The band gap is 3.14 eV for Sr3Sc2Cu2S2O5, 3.39 eV for MoH2Te2O8, 2.5 eV for C14H14N2O2, 7.8 eV for MgO, 3.28 eV for DyCrO3, 3.24 eV for Bi2Ti4O11, 1.5 eV for CaCuO2, 4.32 eV for K2Pb3C3O9F2, 1.9 eV for CuRhO2 and 4.0 eV for NaTaO3.